The valence and conduction bands of Ba2CdTeO6 are separated by 3.3 eV. The band gap in Ba8Sn4S15 amounts to around 2.31 eV. B4.3C possesses a band gap of about 2.09 eV. Boron arsenide is known to have a band gap of 1.82 eV. BaAlBO3F2 ($E_g$ = 7.52 eV) is an insulator. CH6BF4N3 is an insulator whose band gap is about 6.42 eV. The band gap of hafnium diboride is 0 eV, as it is metallic. Magnesium diboride is a metal, with no band gap. For Cr5B3, the band gap is zero. Another example is Bi(BO2)3, with a band gap of around 4.55 eV.